formula	unit cell (measured)
BiH12C3S3N6Cl3 (Cc, 301 K)	14.00 Å³ per atom
BaNa2Cu(VO4)2 (C2/c, powder, monoclinic C2/c, 300 K)	a = 9.438 Å, b = 5.693 Å, c = 14.052 Å
YRuO3 (Pnma, powder, 300 K)	a = 5.825 Å, b = 7.554 Å, c = 5.209 Å
C2H3S (R-3, 120 K)	a = 16.088 Å, c = 5.197 Å, 10.79 Å³ per atom
DyVO4 (I41/amd, powder)	a = 7.12 Å, c = 6.29 Å
PdF4 (Fdd2, powder, 296 K)	b = 9.24 Å
YbPd (Pm-3m, polycrystal, 295 K)	a = 3.446 Å
RbLiF2 (C2/c)	15.92 Å³ per atom
Na2MgAlF7 (I212121, 133 K)	a = 7.05 Å, b = 7.297 Å, c = 9.979 Å, 11.67 Å³ per atom
Ca3.33Ce0.67Bi3 (I-43d, cubic anti-Th3P4, 200 K)	a = 9.641 Å
In6S7 (P21/m)	b = 3.887 Å
Ge3F8 (P21/c, 100 K)	b = 5.081 Å
Zr2MnNi3 (Fd-3m)	a = 7.021 Å
TaN (Fm-3m, film)	a = 4.356 Å
C2H4O3N5 (P-1, 150 K)	9.88 Å³ per atom
CsUTiTe5 (Pmma, 113 K)	a = 6.13 Å, b = 8.24 Å, c = 10.363 Å